By experiment, one obtains for ZrI3 (P63/mcm) a unit cell of a = 7.25 Å, c = 6.64 Å, 37.78 Å³ per atom.
Measurements on AlP2H10CN2O6F (Cmcm, 153 K) yield a unit cell of a = 16.592 Å, b = 7.511 Å, c = 7.002 Å, 9.48 Å³ per atom.
Measurements on CeBRh3 (Pm-3m) yield a unit cell of a = 4.176 Å, 14.56 Å³ per atom.
By experiment, one obtains for Ba0.7Sr0.3RuO3 (P63/mmc, 6-layer polytype) a unit cell of a = 5.675 Å, c = 13.994 Å.